AgGaS2
Band gap: 2.7 eV

TlBiP2S6
Band gap: 1.81 eV

TlBiS2
Band gap: 0.4 eV

BiS2
Band gap: 1.1 eV